Table 8. Band gap of some solids
Material	$E_g$ (eV)
NaB3P2S10	3.42
Na8Pb2(Ge2S6)2	2.43
Na4SnS4	3.25
Na8Eu2(Ge2S6)2	2.15